LuPd3 has a band gap of 0 eV. It is a metal. Ir4Lu5Si10 is a metal, with no band gap. The band gap in LiLuF4 amounts to approximately 11.0 eV. The valence and conduction bands of AgLu(MoO4)2 are separated by around 3.08 eV.